Bandgap
- SrZnSnS4: 2.83 eV
- strontium pyroantimonate: 4.0 eV
- Ag2SrSiS4: 2.08 eV
- Sr2ZnO2Cl2: 3.66 eV
- Sr0.95La0.05TiO3: 3.02 eV
- SrSiN2: 4.2 eV